Table 2. Bandgap of some solids
Material	E_g (eV)
SrZnSnS4	2.83
UIr2Zn20	0
CsZnYSe3	2.41
Ag0.25Zn0.75	0
Zn(IO3)2	3.9
Zn0.11Cd0.89Se	1.82
K2ZnSe2	3.4
ZnS0.7O0.3	3.1
ZnGeN2	3.3
BaLa2ZnO5	4.7